OsAsS has a 1.3 eV bandgap.

The bandgap of LaRh2As2 is 0 eV, as it is metallic.